Measured properties

Experiments find that C10H10Ru (Pnma) has a bulk modulus of 9.68 GPa.
Experiment gives Si0.29Ge0.71 (Fd-3m, 295 K) a bulk modulus of 82.4 GPa.
Experiment gives FeH2SO5 (C2/c) a bulk modulus of 45.2 GPa.
Experiments find that Gd (P63/mmc, polycrystal, 300 K) has a bulk modulus of 38.1 GPa.
Experiment gives SiC (F-43m, powder, 3C zinc blende) a bulk modulus of 237 GPa.
Experiments find that SmTe (Fm-3m) has a bulk modulus of 40 GPa.
Experiment gives PbWO4 (I41/a, powder) a bulk modulus of 66 GPa.
Experiment gives Sr (Fm-3m) a bulk modulus of 12 GPa.
Experiment gives YSe (Fm-3m, powder) a bulk modulus of 82 GPa.
Experiments find that Al2Mo3C (P4132, give or take 15, at 293 K, by x-ray diffraction under pressure, on a polycrystal) has a bulk modulus of 222 GPa.
Experiments find that SnN2 (Pa-3) has a bulk modulus of 219 GPa.
Experiments find that La2O3 (P-3m1, powder) has a bulk modulus of 102 GPa.
Experiment gives ZrSiO4 (I41/amd, zircon, 300 K) a bulk modulus of 224.9 GPa.
Experiment gives CrF3 (R-3c, powder) a bulk modulus of 29.2 GPa.
Experiment gives Ir0.5Pt0.5 (Fm-3m, fcc solid solution, 300 K) a bulk modulus of 321 GPa.
Experiments find that YPt3B (P4mm, powder) has a bulk modulus of 185 GPa.
Experiments find that BaCe0.85Y0.15O2.925 (Pnma) has a bulk modulus of 103 GPa.
Experiments find that MgAl2O4 (Fd-3m, cubic spinel) has a bulk modulus of 194 GPa.
Experiments find that ScSb (Fm-3m, powder) has a bulk modulus of 58 GPa.
Experiments find that TaC0.99 (Fm-3m, powder, rocksalt (B1), 296 K) has a bulk modulus of 305 GPa.
Experiments find that Mn0.98Mg0.01Ca0.01CO3 (R-3c) has a bulk modulus of 114.3 GPa.
Experiment gives Ne (Fm-3m, 24.3 K) a bulk modulus of 0.877 GPa.
Experiments find that YbAs (Fm-3m, powder, 295 K) has a bulk modulus of 85 GPa.
Experiments find that CaTi4(CuO4)3 (Im-3, powder) has a bulk modulus of 212 GPa.